The accepted value for the band gap of Ba3ScInO5Cu2S2 is approximately 2.41 eV.

How wide is the band gap in ScTlS2? It's about 1.51 eV.

Sc6NiTe2 has a band gap of 0 eV. It is a metal.

Consider ScCuCa0.05O2, which has a band gap of around 3.93 eV.

For Re24Sc5, the band gap is zero.

For RhSc, the band gap is zero.